Laboratory data

Measurements on Y3Ga5O12 (Ia-3d, at 1086.7 nm) yield a refractive index of 1.916.

By experiment, one obtains for Tl2CoS2O14H12 (P21/c, powder, at 589 nm, least principal value) a refractive index of 1.599.

By experiment, one obtains for CdSiP2 (I-42d, at 1064 nm, along c) a refractive index of 3.11.

Measurements on InBO3 (R-3c, at 589.3 nm, in the basal plane) yield a refractive index of 1.8782.

By experiment, one obtains for BaBr2O7H2 (C2/c, powder, at 589 nm, greatest principal value) a refractive index of 1.738.

Measurements on Na6MgS4O16 (P21/c, at 589 nm, middle principal value) yield a refractive index of 1.488.

By experiment, one obtains for ZrSiO4 (I41/amd, powder, at 589 nm, in the basal plane) a refractive index of 1.923.

By experiment, one obtains for As2O3 (P21/c, at 589 nm, least principal value) a refractive index of 1.871.